MnCN2 possesses a band gap of around 3.4 eV. For MnC2(SN)2, E_g = 4.2 eV.